Energy gap
- HoFe0.5Cr0.5O3: 1.94 eV
- ZnFe2O4: 1.9 eV
- Ti4Co2O: 0 eV
- SrB4O7: 10.33 eV
- Cu3O4V: 1.17 eV
- ZrW2O8: 4.0 eV
- Cd3Se3O10: 4.39 eV
- Dy4O4Se3: 1.32 eV
- PbSeO3: 3.17 eV
- Lu2O2Bi: 0 eV